C6Li is a metal ($E_g$ = 0 eV). YC2 has no gap: it is a metal. Na2H3C3N3O4 is an insulator with a gap of about 5.06 eV. YRu2B2C is metallic, so its gap is 0 eV.